For Cr₃Ge, the band gap is zero. CrSb₂ possesses a band gap of around 0.16 eV. For Sb1.97Cr0.03Te3, $E_g$ = 0.17 eV. Cr₃Rh has no band gap: it is a metal. BaCrO₄ is known to have a band gap of 2.63 eV. NdCrO₃ is a wide-gap material. Its band gap is 3.1 eV. Cr₅Ru₃ is a metallic conductor, and has no band gap. Another example is CrSiTe₃, with a band gap of approximately 0.4 eV. Cs₂Cr₃As₃ has no band gap: it is a metal. The conduction band of CuCrO₂ lies 3.2 eV above its valence band.